$E_g$(SnS1.6Se0.4) = 1.9 eV. Ba₂YInSe₅ is known to have a band gap of approximately 2.31 eV.